Table 4. Bandgap of some solids
Material	$E_g$ (eV)
Ce₃Br(SiS₄)₂	2.82
ThSi₂	0
RuSi0.5Ge0.5	0.2
Al₂SiO₅	9.4
SiP₂	2.0
Ca₂Si	0.9
Ru₂Si₃ (orthorhombic)	1.08
SrZnSiSe₄	1.93
Cu1.97Zn0.98Ge0.09Si0.93Se4	2.04
CeIrSi₃	0